For calcium aluminum silicon nitride, the gap is 4.91 eV.

Ce3Cl(SiS4)2 is known to have a gap of 2.77 eV.

Sr3SiO is a semiconductor. Its gap is 0.84 eV.

Another example is Ag2ZnSiS4, with a gap of 3.28 eV.

Cd4SiS6 exhibits a gap of 2.75 eV.

Zirconium monosilicide (ZrSi) is a metal (E_g = 0 eV).

Ba0.35Sr0.65Si2 is a semiconductor whose gap is 1.15 eV.

The gap of BaGa2SiSe6 is around 2.88 eV.

Take the gap of silica to be approximately 9.0 eV.

The gap of magnesium metasilicate is 8.8 eV.